Sr₂CeIrO₆
Band gap: 0.3 eV

Ca2.5Sr0.5Ti2O7
Band gap: 3.9 eV